RbTaO3 (Amm2, powder, 300 K): Relative permittivity of the cubic Pm-3m perovskite phase at 300 K and 1 MHz (approximate; the orthorhombic Amm2 phase of the same ceramic gives 200 at 5 K) | measured | value 1500 1